InN (Eg = 0.7 eV) is a semiconductor.

For LiZnN, the band gap is 1.98 eV.